| Crystal | E_g (eV) |
|---|---|
| zirconium pyrovanadate (ZrV2O7) | 2.05 |
| Mg3(VO4)2 | 3.85 |
| sodium trioxovanadate(V) (NaVO3) | 3.1 |
| TmV2BiO8 | 2.61 |
| MoVC | 0 |
| vanadium tetrasulphide | 1.0 |
| ScV0.4P0.6O4 | 3.61 |
| calcium pyrovanadate (Ca2V2O7) | 2.67 |
| V2GeN | 0 |
| V3Sb2 | 0 |